CuAlGeSe4 is a semiconductor with a band gap of around 2.25 eV. For ZnSe0.91Te0.09, the band gap is 2.42 eV.